| Compound | Eg (eV) |
|---|---|
| CeRu4As12 | 0.1 |
| CeRh3 | 0 |
| CeNi2 | 0 |
| cerium monosilicide | 0 |
| CsCe2CuSe4 | 1.55 |
| CeRu2Si2 | 0 |